Ag2In2SiSe6 is a semiconductor whose band gap is 1.68 eV. What is the band gap of FeSe2? It is approximately 0.9 eV.